How wide is the band gap in Na₂W₄O₁₃? It's approximately 3.1 eV. W is metallic, so its band gap is 0 eV. What is the band gap of W₃Si? It has none, as it is a metal. NaLa(WO₄)₂ exhibits a band gap of approximately 4.07 eV.